| Compound | Eg (eV) |
|---|---|
| LaVO4 | 3.5 |
| Ca3V2O8 | 3.55 |
| YbV2BiO8 | 2.6 |
| PbVO2(SeO3)F | 2.69 |